NbN0.8
Bandgap: 0 eV

PbBi2Nb2O9
Bandgap: 2.88 eV

Lu3NbO7
Bandgap: 3.8 eV

NbPRh
Bandgap: 0 eV

Nb3Pt
Bandgap: 0 eV

Na0.5Bi2.5Nb2O9
Bandgap: 3.46 eV